The band gap of PbTa4O11 is about 3.8 eV.

Np is metallic, so its band gap is 0 eV.

What is the band gap of NpRh3? It has none, as it is a metal.

NpRh2Sn is metallic, so its band gap is 0 eV.

For Al8Fe4Np, the band gap is zero.

The band gap of NiTe2 is 0 eV, as it is metallic.

U3Ni3Sn4 is a metallic conductor, and has no band gap.

UNi2In has a band gap of 0 eV. It is a metal.

The conduction band of NiPS3 lies 1.6 eV above its valence band.

For La2Ni2In, the band gap is zero.